Measured properties

- SbSI (Pnma, nanostructure): Slope of the indirect band gap with Se content x in SbS1-xSexI, where Se replaces S (not I): linear fit over x = 0 to 1, starting from 1.852 eV at x = 0; negative means Se narrows the gap: value (measured) -0.21 eV per unit x
- PbS (Fm-3m, film): Initial slope dEg/dx of the band gap of Pb1-xSrxS with the fraction x of Pb replaced by Sr, at low Sr content (positive: the gap widens with Sr; the rise is slower by x = 0.15, where the gap is 1.1 eV): value (measured) 7.5 eV per unit x
- GaN (P63mc, film, 295 K): Slope dEg/dx of the room-temperature band gap of wurtzite InxGa1-xN with the In fraction x on the Ga site, from a linear fit for x up to 0.15 (intercept 3.43 eV), in layers compressed to the in-plane lattice constant of GaN and not corrected for that strain; negative means that In narrows the gap: value (measured) -3.28 eV per unit x
- InAs (F-43m, 77 K): Initial rise of the band gap of InAs(1-x)P(x) with P fraction x at 77 K: linear coefficient B (dEg/dx at x = 0) of the fit Eg = A + Bx + Cx^2 (A = 0.421 eV, bowing C = 0.281 eV) to photoluminescence gaps for 0 < x < 0.735; positive means the gap widens as P replaces As: value (measured) 0.714 eV per unit x
- ZnO (P63mc, film, 295 K): Approximate rise of the room-temperature band-to-band absorption energy per unit Co fraction x on the Zn site in Zn1-xCoxO; positive means the gap widens (about 30 meV per 1% Co, from 3.4 eV; summarises two linear fits, of slope 2.305 and 3.56 eV, to the authors' films with x up to 0.11 and literature films): value (measured) 3 eV per unit x